The band gap in lanthanum(III) chloride (LaCl3) amounts to approximately 7.0 eV. With a band gap of 3.26 eV, Pb0.67La0.22TiO3 is a wide-gap material. The conduction band of lanthanum oxybromide lies about 5.35 eV above its valence band. It takes approximately 2.8 eV to lift an electron across the band gap of lanthanum sulfide (La2S3).